Another example is In4S5, with a band gap of around 0.9 eV. Cu3Cd2In3S8 is a semiconductor with a band gap of around 1.43 eV. CuInGeSe4 possesses a band gap of 1.26 eV. Cs2In2Cl6 is characterized by a band gap of approximately 3.0 eV. HgIn2Te4 has a band gap of 0.86 eV. EuAuIn is metallic, so its band gap is 0 eV. U2Pt2In is a metallic conductor, and has no band gap. The band gap in InI3 (P21/c) amounts to 2.71 eV. Consider In0.82Ga0.18As, which has a band gap of approximately 0.54 eV. Ga0.8In1.2Se3 is known to have a band gap of approximately 2.19 eV.